PrVO4 is a wide-gap material with a band gap of 3.06 eV.

Pr2TeO2 has a 2.6 eV band gap.

PrRu4As12 is a metal, with no band gap.

Consider Pr0.5Sr0.5MnO3, which has a band gap of around 0.3 eV.

For PrScO3, $E_g$ = 4.74 eV.

Pr2O3 ($E_g$ = 3.8 eV) is a wide-gap material.